TaS₃ is a narrow-gap material with a bandgap of about 0.14 eV. Take the bandgap of Dy₄GaSbS₉ to be about 2.58 eV. Tl₃AsS₄ (E_g = 1.8 eV) is a semiconductor. Take the bandgap of CrSbS₃ to be around 0.9 eV. How wide is the bandgap in Pb₂GeS₄? It's 2.29 eV. The valence and conduction bands of Pb₃P₂S₈ are separated by 2.4 eV. For K₂CdSnS₄, E_g = 2.2 eV. It takes around 2.23 eV to lift an electron across the bandgap of LaFS0.11Se0.89. La₅Ti₂CuS₅O₇ is characterized by a bandgap of approximately 1.9 eV. Consider Rh₂S₃, which has a bandgap of about 0.8 eV.